The band gap in calcium indium sulfide amounts to 1.98 eV.

Consider Cu2CdGeS2.4Se1.6, which has a band gap of 1.75 eV.

The valence and conduction bands of LaMg₆Ga₆S₁₆ are separated by 3.0 eV.

Cu₆PS₅Cl is a semiconductor with a band gap of 2.22 eV.